{"formula": "Al2SiO5 (P-1, powder, 300 K): Slope da/dP of kyanite's lattice constant a (7.121 A at zero pressure), linear fit in a compression run to 17.5 GPa (negative means a shrinks under pressure)", "source": "experimental", "value [A/GPa]": -0.0111}